SrCr2As2 is a metal, with no band gap.

With a band gap of about 3.76 eV, SrSn(PO4)2 is a wide-gap material.

The accepted value for the band gap of SrSi6N8 is 3.6 eV.

The accepted value for the band gap of Sr2GeSe4 is about 2.0 eV.

Going from Li3SrMnN3 to strontium aluminate (SrAl2O4), the band gap rises from 1.11 eV to 6.5 eV.